Laboratory data

[experimental] Mn3Ge (P63/mmc, hexagonal): elastic constant C11 = 127 GPa